Some typical values of the energy gap are 2.79 eV for CsPbBr0.6Cl2.4, 2.54 eV for CsCdYSe3, 2.8 eV for CsSnCl3, 3.5 eV for CsIn0.33W1.67O6, 1.65 eV for CsHgSbSe3, 3.5 eV for CsHf0.5W1.5O6, 1.63 eV for Cs2Hg6S7, 2.1 eV for CsSnBr2Cl, 3.5 eV for CsMg0.25W1.75O6 and 3.87 eV for Cs2SnCl5.6Br0.4.